Cobalt phosphosulfide exhibits a band gap of around 0.4 eV. The band gap of CeOs₄P₁₂ is 0.3 eV. E_g(Cu₆PS₅Br) = 2.2 eV. Sn₃PO₅F (E_g = 3.62 eV) is a wide-gap material.